USnAu
Band-gap energy: 0 eV

UAuCu4
Band-gap energy: 0 eV

UCuSn
Band-gap energy: 0 eV

uranium diboride
Band-gap energy: 0 eV

MnU6
Band-gap energy: 0 eV

C2RhU2
Band-gap energy: 0 eV

UTeO
Band-gap energy: 0 eV

UPtGa5
Band-gap energy: 0 eV

dicesium uranium hexachloride
Band-gap energy: 3.17 eV

UIr3
Band-gap energy: 0 eV